strontium nickel tungstate
Band gap: 3.17 eV

Sn0.97Ni0.03O2
Band gap: 3.76 eV

zinc hydroxide fluoride
Band gap: 3.6 eV

dysprosium(III) oxide
Band gap: 5.0 eV

cobalt(II) titanate (CoTiO3)
Band gap: 2.25 eV

Co0.6Zn0.4Fe2O4
Band gap: 1.32 eV

silicon(IV) oxide
Band gap: 9.0 eV

AgGaO2 (β)
Band gap: 2.18 eV

magnesium metagermanate
Band gap: 5.68 eV

gadolinium manganite
Band gap: 1.2 eV